composition	value (experimental) [% per Mn atom per formula unit]
LaNi5 (P6/mmm, powder): Approximate increase in unit-cell volume for each Ni atom per formula unit replaced by Mn in LaNi5-xMnx, x = 0 to 2 (positive means expansion)	5.5